Y2Fe14B
Band gap: 0 eV

Ir3Si5Y2
Band gap: 0 eV

Ba2YTaO6
Band gap: 4.6 eV

YFe2SiC
Band gap: 0 eV

YAl3(BO3)4
Band gap: 7.5 eV

Y
Band gap: 0 eV

YCuTe2
Band gap: 0.6 eV

LiYF4
Band gap: 10.3 eV

BaY2NiO5
Band gap: 2.3 eV

Y2Cl3
Band gap: 1.14 eV